Cu₂HgSnS₄ has a 0.9 eV energy gap.

K₂HgSnSe₄ is a semiconductor with an energy gap of 2.01 eV.